How wide is the bandgap in AgAlSe₂? It's 2.55 eV. CdIn₂Se₄ (α) has a 1.51 eV bandgap. The bandgap of Cu2.05Mn0.98Sn0.99Se4 is 1.21 eV. The bandgap of YSeBO₂ is about 3.45 eV. PbTe0.5Se0.35S0.15 (Eg = 0.33 eV) is a narrow-gap material. Nb₃Se₄ is a metal (Eg = 0 eV). The bandgap of Ba₂Cr₄GeSe₁₀ (0.64 eV) is narrower than that of CuIn0.88Ga0.12Se2 (1.02 eV). Take the bandgap of MgSe to be about 4.05 eV. LuMo₆Se₈ is metallic, so its bandgap is 0 eV.